Hg0.85Mn0.15Se is characterized by a forbidden gap of 0.41 eV.

BaHgSnS4 is known to have a forbidden gap of 2.77 eV.

What is the forbidden gap of HfRuP? It has none, as it is a metal.

NdHfO2N is a wide-gap material whose forbidden gap is 3.4 eV.